Task: give the experimental result for Li2Ga (Cmcm).
Answer: unit cell a = 4.562 Å, b = 9.542 Å, c = 4.364 Å, 15.83 Å³ per atom

Task: give the experimental result for EuAu2Ge2 (I4/mmm).
Answer: unit cell a = 4.473 Å, c = 10.34 Å

Task: give the experimental result for TlSb3F18 (P-3, 200 K).
Answer: unit cell a = 9.408 Å, c = 8.597 Å, 14.98 Å³ per atom

Q: What unit cell has been measured for ErAgSn (P63mc)?
A: a = 4.663 Å, c = 7.29 Å.

Task: give the experimental result for C30H30CoF6N6O2 (P-1, 293 K).
Answer: unit cell 10.44 Å³ per atom

Q: What unit cell has been measured for Cu5H12C6N10 (P21/c, 295 K)?
A: 11.46 Å³ per atom.

Task: give the experimental result for C5H7O3N (Fdd2, 294 K).
Answer: unit cell a = 18.212 Å, b = 18.318 Å, c = 7.533 Å, 9.82 Å³ per atom

Task: give the experimental result for H3CN2O (C2/c, 295 K).
Answer: unit cell 7.67 Å³ per atom